InCuTe2 (I-42d, 80 K): Initial rise of the band gap with Al fraction x in CuIn1-xAlxTe2 at 80 K: the linear coefficient of Eg = 1.00 + 0.74x + 0.44x^2 eV, which describes gaps measured over x = 0 to 1 (positive: Al widens the gap) by measurement -> value 0.74 eV per unit x